BaCu13 is a metal, with no energy gap. BaPt4Ge12 is metallic, so its energy gap is 0 eV. BGSe exhibits an energy gap of around 2.64 eV. BaPS3 exhibits an energy gap of approximately 4.3 eV. BaCu3InS4 has an energy gap of around 2.02 eV. Barium stannate (BaSnO3) has a 3.1 eV energy gap. Barium bismuth titanate (BaBi4Ti4O15) has a 3.3 eV energy gap. The accepted value for the energy gap of BaLa4Ti4O15 is about 3.85 eV. For BaBiSe3, the energy gap is 0.9 eV. The energy gap in barium metatantalate (BaTa2O6) amounts to approximately 4.1 eV.